In the laboratory, MoSe2 (P63/mmc, monolayer, ionic liquid gated transistor threshold voltages) shows a band gap of 2.06 eV. According to lab measurements, ZnO2 (Pa-3, nanostructure, optical absorption) has a band gap of 4.6 eV. In the laboratory, TmSbPd (F-43m, Arrhenius fit of resistivity) shows a band gap of 0.09 eV. According to lab measurements, BiTeI (P3m1, trigonal layered ambient-pressure phase) has a band gap of 0.38 eV.